Experimental results

Q: What unit cell has been measured for Ca4Mn3B3CO15 (P63)?
A: a = 10.606 Å, c = 5.879 Å, 11.01 Å³ per atom.

Task: give the experimental result for TmMg (Pm-3m).
Answer: unit cell a = 3.749 Å, 26.35 Å³ per atom

Task: give the experimental result for Sr2CaTeO6 (P21/c, ceramic, monoclinic double perovskite, P2_1/n setting).
Answer: unit cell a = 5.804 Å, b = 5.838 Å, c = 8.219 Å

Task: give the experimental result for Hf6FeSn2 (P-62m, polycrystal).
Answer: unit cell a = 7.901 Å, c = 3.426 Å

Task: give the experimental result for Ba0.95Eu0.05TiO3 (P4mm, doped, tetragonal perovskite, 300 K).
Answer: unit cell a = 3.997 Å, c = 4.024 Å

Task: give the experimental result for SrAs3 (C2/m).
Answer: unit cell c = 5.88 Å

Q: What unit cell has been measured for RuPt (Fm-3m)?
A: a = 3.877 Å.

Task: give the experimental result for NaCu3Ru4O12 (Im-3).
Answer: unit cell a = 7.407 Å, 10.16 Å³ per atom

Q: What unit cell has been measured for EuAgMg (Pnma)?
A: a = 7.774 Å, b = 4.63 Å, c = 8.988 Å.

Task: give the experimental result for SrNi2P2 (Immm).
Answer: unit cell a = 3.951 Å, b = 11.853 Å, c = 10.432 Å

Q: What unit cell has been measured for Rb2TiCu2S4 (P42/mcm, 153 K)?
A: a = 5.605 Å, c = 13.154 Å.

Q: What unit cell has been measured for LaBO3 (P21/m)?
A: 12.86 Å³ per atom.